| Compound | $E_g$ (eV) |
|---|---|
| Cu2Ga4Te7 | 1.04 |
| thallium gallium diselenide | 1.93 |
| CsGaS3 | 2.78 |
| CuGa3S5 | 2.4 |